Measured properties

[lab-measured] ZnCO3 (R-3c, powder, along c): Mean linear compressibility of the hexagonal c axis of smithsonite under hydrostatic pressure (not biaxial strain), 0 to about 8 GPa at room temperature: fractional shortening of c per GPa, positive meaning that the axis contracts: value = 4.07 10^-3 per GPa
[lab-measured] C (Fd-3m): Elastic compliance S11 of diamond: fractional change of the lattice constant along [001] per GPa of uniaxial stress along [001], small-strain limit; tensile stress and elongation are positive: value = 0.952 10^-3 per GPa